| Material | Band gap (eV) |
|---|---|
| AuIn | 0 |
| AgInS₂ (chalcopyrite) | 1.9 |
| Sr₂InO₃CuS | 2.29 |
| AgIn₅S₈ | 1.8 |
| Zn₂In₂S₅ | 2.62 |
| BaCu₃InS₄ | 2.02 |
| In₆S₇ | 0.64 |
| CuInS1.2Se0.8 | 1.16 |
| CsInSe₂ | 2.81 |
| PbIn₆Te₁₀ | 1.08 |